Values from experiment

| formula | value [GPa per 10 at.% Al], experimental |
|---|---|
| Ni (Fm-3m): Change in the single-crystal Young's modulus along <100> of fcc Ni for each 10 at.% Al in solid solution (negative means softer), from a linear fit to measurements on 0, 12.69 and 14.69 at.% Al, the alloys taken only at high temperatures where they are single phase | -4.504 |